Experimental results

[measured] NdFeAsO (Cmme, powder, orthorhombic distorted ZrCuSiAs type, for Nd, 0.3 K): ordered moment = 1.55 μB
[measured] Ca2MnReO6 (P21/c, powder, monoclinic double perovskite, for Mn, 2 K): ordered moment = 4.35 μB
[measured] CaMnBi2 (P4/nmm, at 10 K, by neutron diffraction, on a powder, for Mn): ordered moment = 3.73 μB
[measured] BaFe2As2 (Fmmm, for Fe): ordered moment = 0.8 μB
[measured] Ho2Ni3Si5 (Ibam, polycrystal, for Ho, 2 K): ordered moment = 7.9 μB
[measured] CeFeAsO (Cmme, orthorhombic Cmma, for Fe, 6 K): ordered moment = 1.1 μB
[measured] UPt3 (P63/mmc, hexagonal, for U): ordered moment = 0.03 μB
[measured] HoFe9.5Mo2.5 (I4/mmm, for Fe, 6 K): ordered moment = 0.9 μB
[measured] Ni0.5Pt0.5 (Fm-3m, for Pt): ordered moment = 0.17 μB
[measured] As2PdO6 (P-31m, powder, for Pd, 5 K): ordered moment = 1.92 μB
[measured] CeCo2P2 (I4/mmm, by neutron diffraction, on a powder, for Co): ordered moment = 0.94 μB
[measured] HoFe11Mo (I4/mmm, for Fe, 6 K): ordered moment = 2.1 μB